Laboratory data

In the laboratory, Cu2Te2Cl2O5 (P-4, powder, 25 K) shows a unit cell of a = 7.591 Å, c = 6.318 Å.

According to lab measurements, LiMg4V3O12 (I-42d) has a unit cell of a = 6.867 Å, c = 18.954 Å, 11.17 Å³ per atom.

In the laboratory, Cu4AgAs3O12 (C2/c) shows a unit cell of 12.17 Å³ per atom.

In the laboratory, Na2BaNi(PO4)2 (P-3m1, trigonal P-3m1, 100 K) shows a unit cell of a = 5.281 Å, c = 6.959 Å.

According to lab measurements, LiGaO2 (Fm-3m) has a unit cell of a = 4.113 Å.

In the laboratory, MgMn6Sn6 (P6/mmm) shows a unit cell of a = 5.524 Å, c = 9.037 Å.

In the laboratory, Pu2O3 (P-3m1) shows a unit cell of a = 3.838 Å, c = 5.918 Å, 15.10 Å³ per atom.

According to lab measurements, Mn2Sb2O7 (Fd-3m, powder) has a unit cell of a = 10.12 Å.